Reported measurements

Task: give the experimental result for CdCr2Se4 (Fd-3m, from the magnetic susceptibility).
Answer: Curie-Weiss temperature 184 K

Q: What Curie-Weiss temperature has been measured for EuCo2P2 (I4/mmm, a mean over directions, by magnetic susceptibility, on a single crystal, for Eu)?
A: 21.4 K.

Q: What Curie-Weiss temperature has been measured for Ce2RhSi3 (P-62c, from a fit above 100 K, from the magnetic susceptibility, on a polycrystal)?
A: -65 K.

Task: give the experimental result for CuCrO4 (Cmcm, from the susceptibility above 150 K, on a polycrystal, for Cu).
Answer: Curie-Weiss temperature -56 K

Task: give the experimental result for EuIrAl4Si2 (P4/mmm, along c, from the magnetic susceptibility, on a single crystal, for Eu).
Answer: Curie-Weiss temperature 9.2 K

Task: give the experimental result for PrAu2Si2 (I4/mmm, from a fit above 100 K, from the magnetic susceptibility, on a polycrystal).
Answer: Curie-Weiss temperature -0.7 K

Q: What Curie-Weiss temperature has been measured for Be13Gd (Fm-3c, from the magnetic susceptibility, on a single crystal)?
A: 22.4 K.

Task: give the experimental result for TmAgGe (P-62m, a mean over directions, from the magnetic susceptibility, on a single crystal).
Answer: Curie-Weiss temperature -14.4 K

Q: What Curie-Weiss temperature has been measured for Bi2NiMnO6 (C2, roughly, from the magnetic susceptibility, on a polycrystal)?
A: 140 K.

Task: give the experimental result for NaCrGe2O6 (C2/c, from the magnetic susceptibility, on a polycrystal).
Answer: Curie-Weiss temperature 11.8 K

Task: give the experimental result for CeRhSi3 (I4mm, along c, from the magnetic susceptibility, on a single crystal, for Ce).
Answer: Curie-Weiss temperature -160 K

Q: What Curie-Weiss temperature has been measured for Ga2FeS4 (P-3m1, from the magnetic susceptibility)?
A: -160 K.

Task: give the experimental result for Cu2P2O7 (C2/c, from the magnetic susceptibility, on a powder).
Answer: Curie-Weiss temperature -61 K

Task: give the experimental result for GdRh2Si2 (I4/mmm, give or take 5, from the magnetic susceptibility, on a single crystal, for Gd).
Answer: Curie-Weiss temperature 8 K

Q: What Curie-Weiss temperature has been measured for Y2MnCoO6 (P21/c, from the magnetic susceptibility, on a polycrystal)?
A: 83 K.

Q: What Curie-Weiss temperature has been measured for Mn3O4 (I41/amd, fitted between 500 and 600 K, from the magnetic susceptibility, on a polycrystal)?
A: -663 K.

Task: give the experimental result for La2LiO6Re (P21/c).
Answer: Curie-Weiss temperature -204 K

Task: give the experimental result for Cu2SO5 (C2/m, along b, from the magnetic susceptibility, on a single crystal).
Answer: Curie-Weiss temperature -75 K

Task: give the experimental result for EuRhAl4Si2 (P4/mmm, in the basal plane, from the magnetic susceptibility, on a single crystal).
Answer: Curie-Weiss temperature 6.9 K

Task: give the experimental result for PuRh2 (Fd-3m, from the magnetic susceptibility).
Answer: Curie-Weiss temperature -49 K

Q: What Curie-Weiss temperature has been measured for Dy2CoGa8 (P4/mmm, along c, with the field along [001], from the magnetic susceptibility, on a single crystal, for Dy)?
A: -6 K.

Q: What Curie-Weiss temperature has been measured for CuH4Cl2O2 (Pmna, from the magnetic susceptibility, on a powder)?
A: -5.3 K.

Task: give the experimental result for NdNiC2 (Amm2, by magnetic susceptibility, on a polycrystal, for Nd).
Answer: Curie-Weiss temperature -5.9 K

Q: What Curie-Weiss temperature has been measured for DyAgGe (P-62m, in the basal plane, from the magnetic susceptibility, on a single crystal)?
A: -25.5 K.

Task: give the experimental result for Sc2MnS4 (Fd-3m).
Answer: Curie-Weiss temperature -22.9 K

Q: What Curie-Weiss temperature has been measured for Tb2CoGa8 (P4/mmm, along a, with the field along a, from the magnetic susceptibility, on a single crystal, for Tb)?
A: -58 K.

Task: give the experimental result for EuRhGe3 (I4mm, along c, with the field along [001], from the magnetic susceptibility, on a single crystal).
Answer: Curie-Weiss temperature -11 K

Task: give the experimental result for Cr2CuTe4 (Fd-3m, fitted from 450 to 650 K, from the magnetic susceptibility, on a powder, for Cr).
Answer: Curie-Weiss temperature 357 K

Q: What Curie-Weiss temperature has been measured for MnNi2Sb (Fm-3m, for Mn)?
A: 408 K.

Q: What Curie-Weiss temperature has been measured for FeSO4F (C2/c, fitted from 200 to 300 K, from the magnetic susceptibility, on a powder)?
A: -194 K.

Task: give the experimental result for VBr2 (P-3m1).
Answer: Curie-Weiss temperature -335 K